The band gap of LaNi2P2 is 0 eV, as it is metallic. The band gap of LaS1.86Se0.14 (2.5 eV) is narrower than that of LaSO (2.56 eV). For LaMg2, the band gap is zero. LaIr2Si2 is a metal, with no band gap. La4Ti3O12 has a band gap of approximately 3.9 eV.